CuZr2 has a band gap of 0 eV. It is a metal.

KCu4S3 is a metallic conductor, and has no band gap.

What is the band gap of Cu2.06Zn1.02Ge0.57Si0.41Se4? It is around 1.54 eV.

Cu0.65Ga0.615Ge0.375S2 is characterized by a band gap of approximately 2.36 eV.

Cu is a metal, with no band gap.

Cu6GeWSe8 is a semiconductor whose band gap is around 1.59 eV.